Metallic lead (Pb) is metallic, so its band gap is 0 eV.

Pb0.94Sn0.06Se0.94Te0.06 has a band gap of 0.16 eV.